Experimental results

By experiment, one obtains for Au (Fm-3m, for Au) a positron lifetime in a vacancy of 210 ps.
By experiment, one obtains for InP (F-43m, for a phosphorus vacancy, by the paper's assignment, by positron annihilation, on an electron-irradiated n-type sample, for P) a positron lifetime in a vacancy of 263 ps.